Laboratory data

## SrO (Fm-3m): Pressure at which SrO transforms from the B1 (NaCl-type) to the B2 (CsCl-type) structure on static compression (ruby fluorescence scale, uncertainty 4 GPa)
Lab-measured results
value: 36 GPa

## Ti (P63/mmc, polycrystal, load 4.9 N, Vickers): Vickers hardness at 4.9 N load of Ti after the change from hcp to the omega phase (P6/mmm), at ambient conditions (the hcp starting material has 1.51 GPa)
Lab-measured results
value: 2.41 GPa

## Fe3P (I-4, tetragonal schreibersite-type, 300 K): onset of volume collapse, magnetic to non-magnetic
Lab-measured results
value: 21.4 GPa

## BN (R3m, 295 K): Approximate pressure at which rhombohedral BN begins to transform to cubic zinc-blende BN on compression at room temperature (observed onset, not the equilibrium pressure; complete above 20 GPa)
Lab-measured results
value: 8 GPa